How wide is the band gap in cobalt(II) chromite? It's around 2.5 eV. For iron chromite, Eg = 2.5 eV. Cadmium selenochromite is characterized by a band gap of approximately 1.3 eV. The band gap of Cr23C6 is 0 eV, as it is metallic.